Cs₂HgSe₂ is a semiconductor whose energy gap is 2.9 eV. Hg₂GeSe₄ is a semiconductor whose energy gap is 1.17 eV. In2FeS3.6Se0.4 ($E_g$ = 1.33 eV) is a semiconductor. PdSSe's energy gap is about 0.65 eV. Cu₂ZnSiSe₄ is a semiconductor. Its energy gap is about 2.2 eV. PdSe₂ is a narrow-gap material whose energy gap is 0.4 eV. Another example is Mg(ScSe₂)₂, with an energy gap of 2.3 eV. Going from Al₂Se₃ to Pb₂V₃Se₅O₁₈, the energy gap rises from 3.1 eV to 3.14 eV. For Sr1.31Pb0.69GeSe4, $E_g$ = 1.65 eV.